Researchers measured C10H6B2F4N4 (C2/m, 295 K) and found that its unit cell is a = 10.974 Å, b = 9.604 Å, c = 5.526 Å.

Researchers measured SnH6Au2C6N4 (C2/c, 295 K) and found that its unit cell is 16.35 Å³ per atom.

Researchers measured Er2SeO2 (P-3m1) and found that its unit cell is a = 3.792 Å, c = 6.743 Å, 16.79 Å³ per atom.

When TlBiSe2 (R-3m, film) is measured, the unit cell is a = 4.24 Å, c = 22.33 Å.

Researchers measured AgAsPbS3 (P21/c) and found that its unit cell is b = 12.632 Å.

When BaBi4Ti4O15 (Cmc21, ceramic, orthorhombic four-layer Aurivillius, A21am, A21am setting, 300 K) is measured, the unit cell is a = 5.47 Å, b = 5.46 Å.

When KNdTe4 (P4/nbm) is measured, the unit cell is a = 6.911 Å, c = 8.74 Å, 34.78 Å³ per atom.

When C22H15Cl2O6P (P1, 293 K) is measured, the unit cell is 11.67 Å³ per atom.

When C10H8FNO2S (P-1, 113 K) is measured, the unit cell is 10.51 Å³ per atom.

Researchers measured Rb2UPt3Se6 (Fmmm, 100 K) and found that its unit cell is a = 10.047 Å, b = 14.786 Å, c = 17.466 Å, 27.03 Å³ per atom.

Researchers measured GdRh3C (Pm-3m, powder, cubic perovskite, 300 K) and found that its unit cell is a = 4.142 Å.

Researchers measured Cs3Cu3Cl8OH (P21/c, monoclinic, 173 K) and found that its unit cell is a = 13.374 Å, b = 9.699 Å, c = 13.621 Å.

When C (R-3m) is measured, the unit cell is a = 2.46 Å, c = 53.5 Å, 11.68 Å³ per atom.

When Sr2CoO2Cu2Se2 (I4/mmm, powder) is measured, the unit cell is a = 4.049 Å, c = 18.357 Å.

When EuSi2Ag2 (I4/mmm) is measured, the unit cell is a = 4.309 Å, c = 10.49 Å, 19.48 Å³ per atom.

When TbNi4B (P6/mmm, powder, 300 K) is measured, the unit cell is a = 4.992 Å, c = 6.945 Å.

Researchers measured CrI3 (C2/m, powder, 295 K) and found that its unit cell is a = 6.866 Å, b = 11.856 Å, c = 6.996 Å.

Researchers measured C3H7O3N2 (P21/c, 300 K) and found that its unit cell is 9.46 Å³ per atom.

Researchers measured LuH9C4N2O8 (Pca21, 290 K) and found that its unit cell is a = 18.17 Å, b = 6.522 Å, c = 7.514 Å, 9.28 Å³ per atom.

Researchers measured MoO2 (P21/c, powder, monoclinic MoO2, P21/c setting) and found that its unit cell is a = 5.61 Å, b = 4.85 Å, c = 5.62 Å.

Researchers measured NaAlSiO4 (P32, 300 K) and found that its unit cell is a = 5.109 Å, c = 12.488 Å, 13.44 Å³ per atom.

When ZrH (P42/mmc) is measured, the unit cell is a = 3.243 Å, c = 4.948 Å, 13.01 Å³ per atom.

Researchers measured PNO (I-42d, 293 K) and found that its unit cell is a = 4.614 Å, c = 6.999 Å.

When In3Ag7 (P63/mmc) is measured, the unit cell is a = 2.961 Å, c = 4.778 Å.

Researchers measured BaNi1.834Co0.166As2 (I4/mmm, 250 K) and found that its unit cell is a = 4.126 Å, c = 11.749 Å.

When Ca3Si3H2O10 (P-1) is measured, the unit cell is 11.67 Å³ per atom.

Researchers measured C6H14Fe2N4O4S2 (P-1) and found that its unit cell is a = 5.002 Å, b = 7.956 Å, c = 9.471 Å.

When Na2CdGe2S6 (Cc, 296 K) is measured, the unit cell is 23.99 Å³ per atom.

When NaCN (Pmmn) is measured, the unit cell is c = 4.85 Å.

Researchers measured Fe1.977P0.014O3 (R-3c) and found that its unit cell is a = 5.036 Å, c = 13.755 Å.

Researchers measured C10H4NO3ReS3 (P-1, 298 K) and found that its unit cell is 13.62 Å³ per atom.

When TbP2H9O11 (P21/c, 295 K) is measured, the unit cell is 9.65 Å³ per atom.